Iron(III) oxychloride is characterized by a bandgap of 1.9 eV. CCOC has a 2.04 eV bandgap. Potassium chloropalladite has a 1.83 eV bandgap. Li₆PS₅Cl is a wide-gap material whose bandgap is approximately 3.88 eV. The valence and conduction bands of C₁₆H₂₄Cl₄CuN₂ are separated by 2.53 eV. LaBi₂ClO₄ possesses a bandgap of approximately 2.79 eV. E_g(Cs3Sb1.48Bi0.52Cl9) = 2.83 eV. The valence and conduction bands of Cu₆PS₅Cl are separated by 2.22 eV. Another example is bismuth tellurochloride, with a bandgap of approximately 0.7 eV. Ca₂FeClO₃'s bandgap is 2.19 eV.